Gap
- Li3CuO3: 0.88 eV
- LiSi2N3: 6.4 eV
- Li0.031Ni0.969O: 3.84 eV
- Li2TiTeO6: 3.67 eV
- LiLaSiS4: 3.71 eV
- SrLiAl3N4: 4.7 eV